What is the forbidden gap of Hf₃Ge? It has none, as it is a metal.

LaFeSiH has no forbidden gap: it is a metal.

The forbidden gap is 3.72 eV in AlH₃, against 2.31 eV in Mn₂As₄H₃₂S₁₆N₈.